Values from experiment

[measured] HfAl1.68Zn1.32 (Pm-3m, 300 K): formation enthalpy = -184 kJ/mol
[measured] Li2ZrO3 (C2/c, 298.15 K): formation enthalpy = -1777 kJ/mol
[measured] CaTaN2 (R-3m, powder): formation enthalpy = -643.7 kJ/mol
[measured] MgH2 (P42/mnm): formation enthalpy = -76.1 kJ/mol
[measured] PbSeO4 (P21/c, powder, 298 K): formation enthalpy = -622.3 kJ/mol
[measured] UBi (Fm-3m, 298.15 K): formation enthalpy = -117.2 kJ/mol
[measured] CoSO4 (Cmcm, powder, 298.15 K): formation enthalpy = -888 kJ/mol
[measured] CeMg (Pm-3m, powder): formation enthalpy = -26.17 kJ/mol
[measured] YF3 (Pnma, at 298 K): formation enthalpy = -1718 kJ/mol
[measured] Cs2NpBr6 (Fm-3m, 298.15 K): formation enthalpy = -1682 kJ/mol
[measured] NdFeO3 (Pnma, 298.15 K): formation enthalpy = -1362 kJ/mol
[measured] AuCu (P4/mmm, 320 K): formation enthalpy = -18 kJ/mol